Going from TlInSe2 to TlS2, the band gap rises from 1.21 eV to 1.4 eV. The band gap of TlMo6O17 is 0 eV, as it is metallic. Tl5Te3 is a metal (E_g = 0 eV). In0.75Tl0.25 is a metal, with no band gap. Tl2Au4S3 is a semiconductor whose band gap is 1.63 eV. The band gap of Nb3Tl is 0 eV, as it is metallic. The band gap of Tl4Sn5S12 (1.51 eV) is narrower than that of Tl4SiS4 (2.2 eV). Take the band gap of Tl2Sn(AsS3)2 to be around 1.68 eV.